LaRhGe3
Bandgap: 0 eV

LaPt2Ge2
Bandgap: 0 eV